Some typical values of the band-gap energy are 3.0 eV for Na6ZnSe4, 2.01 eV for SnS1.88Se0.12, 0 eV for Ta2PdSe6, 2.0 eV for K2Ag2GeSe4, 4.84 eV for RbH3(SeO3)2 and 1.58 eV for AgInGeSe4.